Table 6. Band gap of some solids
Material	Eg (eV)
Zn(OH)F	3.6
NdSF	2.6
ThNF	3.0
YOF	7.2
LaS0.254Se0.746F	2.28
Sr2F2Bi0.667S2	1.85